Ag7PbP3S12 has a 2.09 eV band gap. Silver aluminum diselenide (AgAlSe2) has a 2.55 eV band gap. Ag1.5Cu1.5PS4 has a band gap of about 2.37 eV. Consider silver bismuthate, which has a band gap of approximately 0.87 eV. The conduction band of silver tungsten oxide lies about 3.21 eV above its valence band. PrAg2In is a metal, with no band gap. LaAgSb2 is a metal (Eg = 0 eV). Silver indium ditelluride and RbAgSe4 have band gaps of 0.96 and 1.58 eV, respectively. The band gap of Ag2GeTe3 is 0.25 eV.